{"formula": "Ga2O3 (R-3c, film): Frequency of the second-highest Eu infrared TO phonon of corundum Ga2O3 with 15% of Ga replaced by Al; up from 474.3 cm-1 with no Al", "source": "measured", "value [cm-1]": 498.2}
{"formula": "Bi (R-3m, 295 K): Raman frequency of the host-like Bi-Bi A1g mode with 10% of the Bi replaced by Sb, at room temperature", "source": "measured", "value [cm-1]": 99.209}
{"formula": "GaN (P63mc, film, wurtzite, 300 K): phonon deformation potential c of E1(LO), per unit strain (table prints 678)", "source": "measured", "value [cm-1]": 682}
{"formula": "SiC (P63mc, 4-layer polytype, 295 K): Wavenumber of the zone-centre TO Raman mode of 4H-SiC under 50 GPa of quasi-hydrostatic compression at room temperature, raised from 776 cm-1 at ambient pressure", "source": "measured", "value [cm-1]": 912.9}
{"formula": "CdGeAs2 (I-42d, polycrystal, 295 K): Raman frequency of the third-highest E mode with all Cd replaced by Zn (x = 1, ZnGeAs2), up from 200 cm-1 in CdGeAs2 (x = 0)", "source": "measured", "value [cm-1]": 233}
{"formula": "ZrGeO4 (I41/a): Raman position of the Ag Ge-O bending band in ZrGeO4 with 10-15% Ti substituted on the Ge site; Ti lowers it from 378.9 cm-1 in the undoped crystal", "source": "measured", "value [cm-1]": 374.1}
{"formula": "PbI2 (P-3m1, nanostructure, 9 layers): Approximate frequency of the A1g Raman mode (out-of-plane iodine vibration) in a nine-layer PbI2 sheet; reported as about the same as in two layers and the bulk", "source": "measured", "value [cm-1]": 96}
{"formula": "ZnS (F-43m): Energy of the no-phonon line of the internal (d-d) emission of dilute Ti2+ on the cubic Zn site in ZnS, at low temperature", "source": "measured", "value [cm-1]": 3613}
{"formula": "Cd(GaO2)2 (Fd-3m, powder, 295 K): Photon energy of the photoluminescence excitation maximum of the host's self-activated emission in unsubstituted CdGa2O4, the reference for a series in which it rises as Zn replaces Cd (an excitation peak that follows the gap, not an absorption edge)", "source": "measured", "value [cm-1]": 30581}
{"formula": "Ga2O3 (R-3c, film): Frequency of the lower A2u infrared TO phonon of corundum Ga2O3 with no Al; the reference for a series in which it rises as Al replaces Ga", "source": "measured", "value [cm-1]": 271.5}
{"formula": "YVO4 (I41/amd, powder): Total blue shift (positive = to higher energy) of the room-temperature excitation edge of the 550 nm Bi-V charge-transfer emission in YV1-xPxO4 doped with 1% Bi, as P replaces V from x = 0 to about x = 0.8; the authors ascribe it to a widening of the host band gap", "source": "measured", "value [cm-1]": 3200}
{"formula": "SiO2 (P3121): Frequency of the GeO2-like high-frequency A1 Raman line of alpha-quartz with 93.3% of Si replaced by Ge, at room temperature; the same as in pure GeO2, against 1081.3 cm-1 for the corresponding line of pure SiO2", "source": "measured", "value [cm-1]": 879.2}
{"formula": "GaS (R-3m, 3-layer polytype, film): Rise in the frequency of the high-frequency in-plane (E) Raman mode when GaS goes from the rhombohedral R-3m phase (290 cm-1) to the layered hexagonal 2H phase, P63/mmc (295 cm-1); positive means higher in 2H", "source": "measured", "value [cm-1]": 5}
{"formula": "GaS (P63/mmc, 3-layer polytype, film): Drop in frequency of the high-frequency in-plane (E symmetry) Raman mode of GaS on going from the P63/mmc (2H) phase, 295 cm-1, to the rhombohedral R-3m phase, 290 cm-1; positive means lower in R-3m", "source": "measured", "value [cm-1]": 5}
{"formula": "Ge3(BiO3)4 (I-43d): Axial zero-field splitting parameter B20 (D = 3 B20) of the spin-3/2 ground state of dilute Cr3+ on the trigonal Bi site of Bi4Ge3O12, with its axis along <111>; quoted as a positive number, with no discussion of its sign", "source": "measured", "value [cm-1]": 0.322}
{"formula": "GaN (P63mc, film, wurtzite, 300 K): phonon deformation potential a of E1(LO), per unit strain", "source": "measured", "value [cm-1]": -789}